| Material | E_g (eV) |
|---|---|
| Y2S3 | 2.58 |
| Sr2YNbO6 | 3.9 |